{"formula": "ScPd2Ga (Fm-3m, polycrystal)", "source": "measured", "unit cell": "a = 6.33 Å"}
{"formula": "K2MoSeO6 (P21/c)", "source": "measured", "unit cell": "16.5 Å³ per atom"}
{"formula": "KTlO (C2/m)", "source": "measured", "unit cell": "a = 12.87 Å, b = 3.62 Å, c = 6.29 Å"}
{"formula": "C6H13NO2 (P1, 150 K)", "source": "measured", "unit cell": "8.1 Å³ per atom"}
{"formula": "C9H4F8IN2 (P-1, 153 K)", "source": "measured", "unit cell": "12.5 Å³ per atom"}
{"formula": "Sr2MnMoO6 (P42/n)", "source": "measured", "unit cell": "a = 7.96 Å, c = 7.96 Å, 12.6 Å³ per atom"}
{"formula": "TbHTe (P-6m2)", "source": "measured", "unit cell": "a = 4.02 Å"}
{"formula": "Ag3Sn2Ge3P6 (I-43m)", "source": "measured", "unit cell": "a = 10.43 Å, 20.3 Å³ per atom"}
{"formula": "Y2TiAl3 (R-3m, powder, 295 K)", "source": "measured", "unit cell": "a = 5.68 Å"}
{"formula": "CaMnSiO4 (Pnma)", "source": "measured", "unit cell": "c = 4.92 Å"}
{"formula": "H7C6SIN2 (P-1, 296 K)", "source": "measured", "unit cell": "12.7 Å³ per atom"}
{"formula": "BaCrO4 (Pnma, powder)", "source": "measured", "unit cell": "a = 9.12 Å, b = 5.53 Å, c = 7.33 Å"}
{"formula": "Pb0.65Sn0.35Te (Fm-3m)", "source": "measured", "unit cell": "a = 6.4 Å"}
{"formula": "Na2ZnV2O7 (P-421m, powder)", "source": "measured", "unit cell": "c = 5.11 Å"}
{"formula": "KPPbS4 (Pnma)", "source": "measured", "unit cell": "a = 17.05 Å, b = 6.66 Å, c = 6.47 Å, 26.2 Å³ per atom"}
{"formula": "BiTe (P-3m1)", "source": "measured", "unit cell": "a = 4.42 Å, c = 24 Å, 33.9 Å³ per atom"}
{"formula": "Co11CuO16 (Fd-3m)", "source": "measured", "unit cell": "a = 8.1 Å"}
{"formula": "Na5Ca2AlP4O16 (Cc)", "source": "measured", "unit cell": "12.6 Å³ per atom"}
{"formula": "H6C4S2O3 (P21/c, 150 K)", "source": "measured", "unit cell": "11.6 Å³ per atom"}
{"formula": "TmNi2B2C (I4/mmm, powder)", "source": "measured", "unit cell": "c = 10.59 Å"}
{"formula": "GaTaO4 (P2/c, powder)", "source": "measured", "unit cell": "a = 4.59 Å, b = 5.57 Å, c = 4.97 Å"}
{"formula": "V2GaSn2 (Cmce)", "source": "measured", "unit cell": "a = 5.6 Å, b = 18.8 Å, c = 6.72 Å, 17.7 Å³ per atom"}
{"formula": "Ti0.88Si0.88Ni6.24 (Pm-3m)", "source": "measured", "unit cell": "a = 3.55 Å"}
{"formula": "MgO (Fm-3m)", "source": "measured", "unit cell": "a = 4.23 Å, 9.4 Å³ per atom"}